Values from experiment

composition	unit cell (measured)
Al3P2H14O15F3 (P-1)	8.72 Å³ per atom
InCu2 (P63/mmc, powder)	a = 4.294 Å, c = 5.233 Å
C2H8ON8 (C2/c, 298 K)	8.92 Å³ per atom
TmSnAu (F-43m)	a = 6.591 Å, 23.86 Å³ per atom
GeSe (Pnma, doped, orthorhombic Pnma, Pnma setting, 300 K)	a = 10.866 Å, b = 3.844 Å
LaB2C2 (P4/mbm, polycrystal)	c = 3.975 Å
CaAgIn (Imm2)	a = 4.827 Å, b = 7.5 Å, c = 8.355 Å
LaGaBi2 (P6/mmm, 295 K)	a = 13.548 Å, c = 4.394 Å, 29.10 Å³ per atom
CuS2 (Pa-3)	a = 5.789 Å, 16.17 Å³ per atom
Nb4Pt0.14SiSb2 (I4/mcm, doped, tetragonal defect W5Si3-type, 160 K)	a = 10.38 Å, c = 4.935 Å
RbCu2H2C3N3O (P21/c)	15.65 Å³ per atom
Sr(FeSb3)4 (Im-3, powder, 3 K)	a = 9.16 Å
Dy2Ru3Ge5 (P4/mnc, 298 K)	a = 10.927 Å, c = 5.697 Å
CsGaS2 (C2/c, powder)	a = 7.432 Å, b = 12.22 Å, c = 5.911 Å
NaV2O5 (Pmmn)	a = 3.61 Å
MgP2H14C4N2O10 (P21, 293 K)	8.85 Å³ per atom
NaYS2 (R-3m)	a = 3.96 Å
C4H8Cl2CoO2 (C2/c, 293 K)	10.65 Å³ per atom
H8C6NClO3 (P21/c, 298 K)	10.65 Å³ per atom
CaAl4O7 (C2/c)	12.43 Å³ per atom
Zr3Cu4Si2 (P-62m)	a = 6.372 Å, c = 3.98 Å, 15.55 Å³ per atom
CrBr3 (R-3)	a = 6.26 Å, c = 18.2 Å, 25.74 Å³ per atom
LiH3C3N3O3Cl (R3m, powder)	a = 7.708 Å, c = 9.448 Å
CuCr0.97Mg0.03O2 (R-3m, doped, 3R delafossite, hexagonal setting)	a = 2.975 Å, c = 17.091 Å
NdP (Fm-3m)	a = 5.862 Å, 25.18 Å³ per atom
PrMg3 (Fm-3m)	a = 7.415 Å, 25.48 Å³ per atom
ZrO2 (P42/nmc)	a = 3.596 Å, c = 5.177 Å, 11.16 Å³ per atom
Eu3Ga5 (Amm2)	a = 15.333 Å, b = 4.577 Å, c = 11.018 Å, 24.16 Å³ per atom
H4OF2 (P21/c)	8.41 Å³ per atom
NdHSe (P63/mmc)	c = 7.889 Å
SrTa2Bi2O9 (Cmc21)	a = 25.984 Å, b = 5.534 Å, c = 5.531 Å, 14.20 Å³ per atom
SnRh (P213)	a = 5.132 Å, 16.90 Å³ per atom